Bandgap
- Sr0.97La0.03TiO3: 3.12 eV
- cadmium metatitanate (CdTiO3): 2.8 eV
- CaLa2Ti3O10: 3.4 eV
- barium titanium selenide (BaTiSe3): 0.2 eV
- KLaTiO4: 4.09 eV
- CsTi0.5W1.5O6: 3.5 eV